Going from lithium zinc nitride to C18H14N2O2S2, the band gap rises from 1.98 eV to 2.46 eV.

The conduction band of (NH4)2PtI6 lies 1.36 eV above its valence band.

Cysteine is a wide-gap material. Its band gap is about 4.68 eV.